SrCdGeSe4 has a wider bandgap (1.9 eV) than Cd0.9716Zn0.0284Te (1.53 eV).